Experimental results

Q: What unit cell has been measured for Ba0.9Eu0.1ZrO3 (Pm-3m, 300 K)?
A: a = 4.189 Å.